When Re (P63/mmc, roughly) is measured, the superconducting temperature is 1.7 K.